Experimental results

[measured] Nb3Al (Pm-3n): Bulk modulus B = -V dP/dV of cubic A15 Nb3Al from its measured compression under pressure (positive: the cell volume shrinks as pressure rises): value = 177 GPa
[measured] GaN (P63mc): Pressure at which wurtzite GaN transforms to the rock-salt phase on compression (approximate): value = 45.6 GPa
[measured] ScSb (Fm-3m, powder, 295 K): Resistance of the NaCl-type cell's volume to compression, -V dP/dV (bulk modulus) at ambient pressure, from room-temperature diffraction under pressure (approximate; positive means the volume shrinks as pressure rises): value = 58 GPa
[measured] CuSbS2 (Pnma, powder): Approximate pressure at which CuSbS2 powder begins to transform reversibly on compression from orthorhombic Pnma to a structure assigned as triclinic P1 (complete at 13 GPa): value = 8 GPa
[measured] SiO2 (P41212, powder): Hydrostatic pressure at which tetragonal alpha-cristobalite transforms, on compression, to monoclinic cristobalite II (reversible, first-order displacive transition; approximate): value = 1.5 GPa
[measured] BaFeO3 (Pm-3m, powder): Pressure up to which BaFeO3 was seen to keep its cubic perovskite structure on compression (no structural transition found, so a lower bound on its range): value = 50 GPa
[measured] Te (P3221): Hydrostatic pressure at which trigonal Te begins to transform to its first high-pressure phase on compression at room temperature, seen as the E(2) Raman mode turning from weak hardening to softening: value = 4 GPa
[measured] YbH2 (Pnma, powder): Shrinking of the cell volume of orthorhombic (Pnma) YbH2 under hydrostatic pressure (not uniaxial stress), given as the zero-pressure bulk modulus B0 = -V dP/dV of a Murnaghan fit; positive means the volume falls as pressure rises. Uncertainty 2.2 GPa, V0 = 35.63 cubic angstroms per Yb: value = 40.2 GPa
[measured] BaTiO3 (Amm2, powder, orthorhombic perovskite, 225 K): orthorhombic to tetragonal, phase coexistence observed: value = 2.2 GPa
[measured] KOs2O6 (Fd-3m, cubic beta-pyrochlore): cubic to monoclinic or triclinic, low temperature, from the drop in Tc: value = 3.6 GPa
[measured] CuSbS2 (Pnma, along c): Axial modulus K0c for the shortening of the c axis (14.51 A) of Pnma CuSbS2 under hydrostatic pressure up to 10.7 GPa, from a third-order Birch-Murnaghan fit with K' = 15 (volume-like convention: linear compressibility is 1/(3 K0c)): value = 33 GPa
[measured] BaClF (P4/nmm, powder): Resistance of the cell volume to pressure: zero-pressure isothermal bulk modulus -V dP/dV, from a Murnaghan fit (B' = 5.2) to room-temperature volumes up to about 21 GPa: value = 45 GPa
[measured] CdCr2Se4 (Fd-3m, powder, cubic normal spinel): cubic to tetragonal structural transition: value = 10 GPa
[measured] HfTiO4 (Pbcn, ceramic, columbite-type to baddeleyite-type, 300 K): onset on compression, Pbcn to P21/c: value = 2.7 GPa
[measured] CdS (F-43m, nanostructure): Approximate pressure at which zinc-blende CdS nanoparticles transform to rocksalt on compression; the transition has a large hysteresis and lies well above the roughly 3 GPa of bulk CdS: value = 6 GPa
[measured] Bi (R-3m, polycrystal): Pressure at which bcc Bi (Bi-V) appears on static compression in helium at room temperature; it forms from the intermediate host-guest phase Bi-III, not directly from R-3m Bi: value = 8.42 GPa